Laboratory data

Task: give the experimental result for Y5Ru2 (C2/c, give or take 0.032, by direct-synthesis calorimetry).
Answer: formation enthalpy -191 kJ/mol

Q: What formation enthalpy has been measured for Li13Si4 (Pbam, at 298 K, from hydrogen sorption equilibria)?
A: -417 kJ/mol.

Task: give the experimental result for CeSn3 (Pm-3m, give or take 0.021, by direct calorimetry).
Answer: formation enthalpy -234 kJ/mol

Q: What formation enthalpy has been measured for ErPt2 (Fd-3m, powder)?
A: -323.3 kJ/mol.